| Crystal | Bandgap (eV) |
|---|---|
| Hg3K | 0 |
| K2La2Ti3O10 | 3.6 |
| KSbP2S6 | 2.9 |
| K2HgSnSe4 | 2.01 |
| KEuSiS4 | 1.72 |
| K2ZnSe2 | 3.4 |